Table 4. Band gap of some solids
Material	E_g (eV)
NbRe	0
LiNb0.3Ta0.7O3	4.09
Nb3Pb	0
niobium diboride (NbB2)	0
niobium diselenide	0
strontium metaniobate (SrNb2O6)	4.18
CuNbN2	1.3
SrNb2V2O11	2.01
Sr2GaNbO6	3.8
yttrium niobate	4.4